Bandgap
- LiNb3O8: 3.71 eV
- LiTaO3: 4.7 eV